Ba2ThCu2S5
Band gap: 1.86 eV

Ir2Th
Band gap: 0 eV